Bandgap
- Mn: 0 eV
- Na8Mn2(Ge2Se6)2: 1.95 eV
- Mn2O3: 0.45 eV
- DyMn2O5: 1.78 eV
- Yb(MnSb)2: 0.4 eV
- Mn3B4: 0 eV
- Mn3P: 0 eV
- MnCd4Te5: 1.72 eV
- MnSe: 2.5 eV
- MnGa2Se4: 2.5 eV